The conduction band of Cu2CdGeS2.4Se1.6 lies 1.75 eV above its valence band.

How wide is the energy gap in Cu₃Cd₂In₃S₈? It's approximately 1.43 eV.

For CuTaO₃, the energy gap is around 2.23 eV.

ScCu has no energy gap: it is a metal.